Table 1. Bandgap of some solids
Material	$E_g$ (eV)
BiCuSO	1.07
Bi4Br3IO4	2.02
Bi0.5Y0.5VO4	2.7
TbV2BiO8	2.62
NaBiMoWO8	3.24
Cs3Sb0.48Bi1.52Cl9	2.88